For Li3InP2, Eg = 1.99 eV. Take the band gap of CuInS2 to be 1.53 eV. What is the band gap of Ca2InSbO6? It is 4.5 eV. How wide is the band gap in NdInO3? It's about 4.13 eV. How wide is the band gap in C24H56BiI9N4? It's approximately 1.58 eV. The accepted value for the band gap of SbI3 is around 2.3 eV.